The band gap in BaPd(SeO₃)₂ amounts to 2.15 eV.

PdSn₂ has no band gap: it is a metal.

It takes 0.22 eV to lift an electron across the band gap of SrPd₃O₄.

CePd₂Si₂ is a metal, with no band gap.

What is the band gap of LaPd₂As₂? It has none, as it is a metal.

PbGa₂GeS₆ has a 2.37 eV band gap.